Table 9. Band gap of some solids
Material	E_g (eV)
Nb3Au	0
Rb3AuP2Se8	2.22
CaAu5	0
AuPb2	0
Ag3AuTe2	0.58
EuAuAs	0